Experimental results

HgS (P3221, for light of 10 μm polarised along c, at room temperature) was studied experimentally, and its refractive index equals 2.852.

HfO2 (P21/c, film, at 550 nm, monoclinic) was studied experimentally, and its refractive index equals 2.03.

K2Ni2S3O12 (P213, powder, at 589 nm) was studied experimentally, and its refractive index equals 1.62.

As measured, CrSi2 (P6422, film) is found to have a refractive index of 5.3.

MgSiO3 (Pbca, powder, at 589 nm, least principal value) was studied experimentally, and its refractive index equals 1.649.

As measured, CaCO3 (R-3c, at 1909 nm, along c, 293 K) is found to have a refractive index of 1.4757.

LaBO3 (Pnma, powder, at 589 nm, least principal value) was studied experimentally, and its refractive index equals 1.8.

LaBO3 (Pnma, powder, at 589 nm, middle principal value) was studied experimentally, and its refractive index equals 1.877.

BaGa4Se7 (Pc, at 1045 nm, greatest principal value) was studied experimentally, and its refractive index equals 2.5641.

Lu3Al5O12 (Ia-3d, at 1970 nm) was studied experimentally, and its refractive index equals 1.811.

KAlSi3O8 (P-1, at 589 nm, greatest principal value) was studied experimentally, and its refractive index equals 1.521.

CaF2 (Fm-3m, at 589 nm) was studied experimentally, and its refractive index equals 1.434.